The accepted value for the energy gap of copper(I) selenide (Cu2Se) is 1.2 eV.

TlGaSn2Se6 is a semiconductor whose energy gap is 1.86 eV.

For Li2BaSnSe4, the energy gap is 2.18 eV.

Cu2.05Mn0.98Sn0.99Se4 has an energy gap of approximately 1.21 eV.